EuScCuS3's band gap is 1.63 eV.

For EuV2BiO8, $E_g$ = 2.64 eV.

Eu(MgBi)2 has a 0.3 eV band gap.

Lu2EuSe4 is characterized by a band gap of around 1.7 eV.